Table 3. Bandgap of some solids
Material	E_g (eV)
Bi2FeCrO6	1.5
PrFe4As12	0
YbFe2Al10	0
Ta7Fe3B8	0
FeSe2	0.9
Cs2NaFeCl6	2.07